Reported measurements

In the laboratory, Mg2Sn (Fm-3m, 300 K) shows a thermal conductivity of 7.1 W/(m K).
In the laboratory, YbMg2Sb2 (P-3m1, polycrystal, subtracted, 305 K) shows a thermal conductivity of 3 W/(m K).
According to lab measurements, SnSe2 (P-3m1, film, 190 nm, in the basal plane, 300 K) has a thermal conductivity of 6.45 W/(m K).
In the laboratory, In2O3 (Ia-3, 300 K) shows a thermal conductivity of 15 W/(m K).
In the laboratory, BeO (P63mc, 300 K) shows a thermal conductivity of 370 W/(m K).
In the laboratory, FeSb2Te (Im-3, subtracted, 295 K) shows a thermal conductivity of 2.3 W/(m K).
According to lab measurements, GaSe (P-6m2, in the basal plane, 300 K) has a thermal conductivity of 16.2 W/(m K).
In the laboratory, C (P63/mmc, polycrystal, in the basal plane, 295 K) shows a thermal conductivity of 1900 W/(m K).
In the laboratory, Cu3VSe4 (P-43m, polycrystal, 323 K) shows a thermal conductivity of 3.7 W/(m K).
According to lab measurements, PrPO4 (P21/c, polycrystal, 323 K) has a thermal conductivity of 3.4 W/(m K).
According to lab measurements, CoTi2O5 (Cmcm, polycrystal, 295 K) has a thermal conductivity of 3.045 W/(m K).
In the laboratory, CdTe (F-43m, 295 K) shows a thermal conductivity of 5.714 W/(m K).
In the laboratory, Ga2O3 (C2/m, along a, 295 K) shows a thermal conductivity of 10.9 W/(m K).
In the laboratory, TiO2 (P42/mnm, along c, 295 K) shows a thermal conductivity of 9.3 W/(m K).